compound, source, electronic permittivity
"MnO (Fm-3m, 295 K)", experimental, 4.87
"TiO2 (P42/mnm, along a)", experimental, 5.91
"Al0.772In0.228N (P63mc, film, in the basal plane, 300 K)", experimental, 4.71
"SnO2 (P42/mnm, in the basal plane, on a single crystal)", experimental, 3.79
"PbTe (Fm-3m, film, rock salt)", experimental, 33
"LiGaO2 (Pna21, along a)", experimental, 3.027
"MnBi0.14Sb1.86Te4 (R-3m, layered septuple-layer rhombohedral, in the basal plane, 5 K)", experimental, 37.5
"Al0.826In0.174N (P63mc, film, in the basal plane, 300 K)", experimental, 4.61
InAs (F-43m), experimental, 12.25
"CdCr2S4 (Fd-3m, 295 K)", experimental, 6.9
"GaN (P63mc, film, wurtzite, in the basal plane, 300 K)", experimental, 4.99
"Gd2CuO4 (I4/mmm, in the basal plane, 300 K)", experimental, 5.9
"BN (P63/mmc, hexagonal layered, along c)", experimental, 2.95
"NdFeO3 (Pnma, orthorhombic perovskite, along a, 300 K)", experimental, 5.36
"Sn0.25Pb0.75Te (Fm-3m, film, 300 K)", experimental, 38
"CuGa5Se8 (I-42m, tetragonal ordered vacancy compound, 300 K)", experimental, 7